Laboratory data

Task: give the experimental result for H6PdC4Br2N2 (P21/c, 173 K).
Answer: unit cell 14.79 Å³ per atom

Task: give the experimental result for NH11ReB10C4O3Cl (P1, 110 K).
Answer: unit cell 11.08 Å³ per atom

Task: give the experimental result for H2V3O8 (Pnma, powder, orthorhombic Pnam, Pnam setting, 300 K).
Answer: unit cell a = 16.865 Å, b = 9.329 Å

Task: give the experimental result for Cd2P2O7 (P-1, 292 K).
Answer: unit cell 12.12 Å³ per atom